Cu1.1Al0.9Se1.9 is known to have a band gap of 2.61 eV. CuTh2 is a metallic conductor, and has no band gap. For YbInCu4, the band gap is zero. Cu2ZnSnS0.92Se3.08 is a semiconductor whose band gap is approximately 1.19 eV. The valence and conduction bands of CsCuBr3 are separated by 1.8 eV. LiCu3TiTe4 possesses a band gap of about 1.34 eV. The conduction band of CuLaPbS3 lies 1.5 eV above its valence band. The band gap in Cu6Ge6O18 amounts to 3.47 eV. The band gap of CuGa3Se5 is 1.82 eV. The conduction band of CuInS0.8Se1.2 lies 1.09 eV above its valence band.